CeCoSi₃ has a gap of 0 eV. It is a metal.

Take the gap of CuCo₂O₄ to be approximately 1.38 eV.

CoCl₂ is characterized by a gap of 3.35 eV.

KCo₂As₂ has no gap: it is a metal.

Li₂CoSnS₄ is a semiconductor. Its gap is approximately 2.42 eV.

YCo₉Si₄ has a gap of 0 eV. It is a metal.

The gap of LuGa₅Co is 0 eV, as it is metallic.

C₂CoTh has a gap of 0 eV. It is a metal.

The gap of CoNb₃S₆ is 0 eV, as it is metallic.

The gap of Cs₂SnI₂Cl₂ is approximately 2.62 eV.